Table 1. Band gap of some solids
Material	E_g (eV)
GaSb	0.7
RuSbTe	0.5
Pb₇Sb₈S₁₉	1.4
SbTa₃	0
La₂Sb	0
Gd₄Sb₃	0